UCoGa is metallic, so its band gap is 0 eV. Consider thallium gallium selenide (TlGaSe2), which has a band gap of about 1.93 eV. How wide is the band gap in GaTe0.65Se0.35? It's around 1.8 eV. How wide is the band gap in Sr2GaNbO6? It's 3.8 eV. Li0.9Zn0.1Ge1.9Ga0.1N3 is a wide-gap material with a band gap of around 3.72 eV. Ga4SnS7 is known to have a band gap of 3.1 eV. For UGa2, the band gap is zero. How wide is the band gap in Ga1.04In0.96P2? It's around 1.9 eV. The band gap is 3.95 eV in La3Ga5.5Nb0.5O14, against 2.21 eV in CuAl0.5Ga0.5Se2.